When NiAs (Cmc21) is measured, the unit cell is a = 10.857 Å, b = 6.268 Å, c = 5.034 Å, 14.27 Å³ per atom.